composition & method & value [cm-1/%] \\
\hline
Te (P3121, film, trigonal, helical chains): A1 red-shift per % uniaxial tensile strain along c (strain, not pressure, coefficient; magnitude) & experiment & 1 \\